Values from experiment

MoSe2 (P63/mmc, 2H, FTIR transmission, 300 K) by measurement -> band gap 1.16 eV
Ga1.974Cu0.026O3 (C2/m, film, UV-vis absorption) by measurement -> band gap 4.87 eV
Bi2O3 (Fm-3m, film, cubic delta) by measurement -> band gap 1.73 eV
Pb0.926Sr0.074Te (Fm-3m, rock salt, FTIR transmission, 300 K) by measurement -> band gap 0.43 eV
Zn0.94Cd0.06S (F-43m, film, Tauc plot of transmittance) by measurement -> band gap 3.68 eV
GaN (P63mc, film, wurtzite, optical absorption) by measurement -> band gap 3.37 eV
GeSe (Pnma, film, orthorhombic alpha-GeSe, temperature-dependent optical absorption, 0 K) by measurement -> band gap 1.33 eV
GaTa4Se8 (F-43m, cubic lacunar spinel (high-temperature phase), four-probe dc resistivity) by measurement -> band gap 0.15 eV
Ag2CrO4 (Pnma, optical absorption edge, 295 K) by measurement -> band gap 1.8 eV
Cs2AgBiBr6 (Fm-3m, double perovskite, earlier high-pressure experiment) by measurement -> band gap 2.19 eV
RbHfCuSe3 (Cmcm, powder, diffuse reflectance) by measurement -> band gap 1.2 eV
ZnSiAs2 (I-42d) by measurement -> band gap 1.7 eV
Sr3GeOSe4 (Pca21, powder, orthorhombic antiperovskite-type, diffuse reflectance spectroscopy) by measurement -> band gap 3.52 eV
Mg0.1418Ga1.8582O3 (C2/m, beta (monoclinic), UV-vis absorption, 300 K) by measurement -> band gap 5.06 eV
SnGe7 (Fd-3m, photoluminescence peak, 4 K) by measurement -> band gap 0.49 eV
HfO2 (P21/c, film, optical transmission) by measurement -> band gap 6.08 eV
GaSe (R3m, film, 3 layers, Scanning tunnelling spectroscopy, 77 K) by measurement -> band gap 2.3 eV
Bi2O3 (P21/c, powder, monoclinic alpha, UV-vis diffuse reflectance) by measurement -> band gap 2.85 eV
CuIn0.9B0.1S2 (I-42d, film, UV-visible absorption) by measurement -> band gap 1.65 eV
CuIn0.85Ga0.15Se2 (I-42d, chalcopyrite (alpha phase), white light reflectometry) by measurement -> band gap 1.1 eV
EuO (Fm-3m, rocksalt) by measurement -> band gap 1.1 eV
Ag2In2SiSe6 (Cc, optical absorption edge, 300 K) by measurement -> band gap 1.68 eV
In2Se3 (P61, film, gamma, UV-Vis-NIR transmission and reflection) by measurement -> band gap 1.9 eV
SnS0.3Se0.7 (Pnma, infrared absorption edge, 300 K) by measurement -> band gap 0.91 eV